Laboratory data

| formula | formation enthalpy [kJ/mol], experimental |
|---|---|
| CdS (F-43m, powder, 298 K) | -147.6 |
| Al4CO4 (Cmc21, powder, 298.15 K) | -2303 |
| B4.222C (R-3m, 298 K) | -71.5 |
| Ta3N5 (Cmcm, powder) | -849.8 |
| SiO2 (P41212, 298 K) | -908.3 |
| MnTe (P63/mmc, powder, 298 K) | -111.3 |
| KH3F4 (R-3c, 298.15 K) | -1577 |
| Al(OH)3 (P21/c, 298.15 K) | -1293 |